| Crystal | Eg (eV) |
|---|---|
| CuGe2P3 | 0.9 |
| MnP4 (C2/c) | 0.28 |
| P2Pd3S8 | 2.12 |
| MoP2 | 0 |
| SrSn(PO4)2 | 3.76 |
| FeSi4P4 | 1.18 |